Mn₃Pt
Band gap: 0 eV

NpPt₃
Band gap: 0 eV

AlPt
Band gap: 0 eV

LaPtSi
Band gap: 0 eV